MoSe2 is a semiconductor whose bandgap is 1.1 eV. Fe3Se4 is a metallic conductor, and has no bandgap. Consider Tl3AsSe3, which has a bandgap of 1.3 eV. It takes about 2.53 eV to lift an electron across the bandgap of Hg4BiSe2Cl5. ZrSe2 (E_g = 1.2 eV) is a semiconductor. For HfS1.6Se0.4, E_g = 1.73 eV.